Samarium tantalate (SmTaO₄) has a band gap of approximately 3.68 eV. Going from K₇TaAs₄ to sodium tantalate (NaTaO₃), the band gap rises from 1.8 eV to 4.0 eV. Consider Na₂Ta₄O₁₁, which has a band gap of 4.3 eV. The band gap of Ta₂Re₃ is 0 eV, as it is metallic. The band gap of SbTa₃ is 0 eV, as it is metallic. Tantala (Ta₂O₅) (Eg = 4.0 eV) is a wide-gap material. Calcium metatantalate is known to have a band gap of approximately 4.0 eV. LiTa₃(Bi₂O₇)₂ exhibits a band gap of around 3.5 eV. Strontium pyrotantalate (Sr₂Ta₂O₇) has a 4.6 eV band gap.